The band gap of cesium iodate (CsIO3) is about 4.2 eV.

CsInSn2Se6 is a semiconductor with a band gap of 1.78 eV.

Take the band gap of cesium titanium(IV) iodide to be approximately 1.02 eV.

Caesium triiodide (CsI3) is a semiconductor. Its band gap is approximately 1.79 eV.

CsCe2CuSe4 exhibits a band gap of around 1.55 eV.

Consider CsSmGeSe4, which has a band gap of around 2.2 eV.

The band gap in Cs2WO1.3Cl4.7 amounts to 1.35 eV.

CsBi2 has a band gap of 0 eV. It is a metal.

How wide is the band gap in Cs3Sb0.48Bi1.52Cl9? It's 2.88 eV.

CsCdTbSe3 is a semiconductor. Its band gap is approximately 2.67 eV.